Experiment gives CuCrSnSe4 (Fd-3m) a unit cell of a = 10.672 Å.

Experiment gives Mn0.5Al0.5Ni3 (Pm-3m) a unit cell of a = 3.579 Å.

Experiments find that C13H6F3I2N (P212121, 120 K) has a unit cell of a = 4.229 Å, b = 14.112 Å, c = 23.312 Å, 13.91 Å³ per atom.

Experiment gives Hf2.85Zr0.15N1.74 (R-3m) a unit cell of c = 23.279 Å.

Experiment gives Dy2TeS2O13 (P-1, 298 K) a unit cell of 14.33 Å³ per atom.

Experiments find that PH17C6IN (P212121, 223 K) has a unit cell of a = 7.121 Å, b = 12.333 Å, c = 12.571 Å, 10.62 Å³ per atom.

Experiments find that K2ReF8 (Pnma) has a unit cell of a = 8.7 Å, b = 6.03 Å, c = 12.56 Å, 14.98 Å³ per atom.

Experiment gives VZnH14O8F4 (P-1, 100 K) a unit cell of 8.72 Å³ per atom.

Experiments find that CeRu2PC (Cmcm) has a unit cell of c = 7.147 Å.

Experiment gives MnP2O6 (C2/c) a unit cell of 12.59 Å³ per atom.

Experiment gives Sn0.96Mg0.04O2 (P42/mnm) a unit cell of a = 4.727 Å, c = 3.18 Å.

Experiments find that AgIrF7 (Pnma) has a unit cell of a = 7.628 Å, b = 7.067 Å, c = 10.253 Å, 15.35 Å³ per atom.